Reported measurements

composition & method & core-level binding energy [eV] \\
\hline
TiN (Fm-3m, for the 2p3/2 line, counted from the Fermi level, by x-ray photoemission, on an epitaxial film, for Ti) & experiment & 454.7 \\
Sr3SnO (Pm-3m, for the 3d5/2 line, counted from the Fermi level, by x-ray photoelectron spectroscopy, on a film, for Sn) & experiment & 483.87 \\